lead bismuth niobate
Energy gap: 2.88 eV

TbMn₂O₅
Energy gap: 1.4 eV

C₇H₈N₂O₂
Energy gap: 2.49 eV

magnesium metasilicate
Energy gap: 8.8 eV

europia
Energy gap: 4.3 eV

Na₂Ta₄O₁₁
Energy gap: 4.3 eV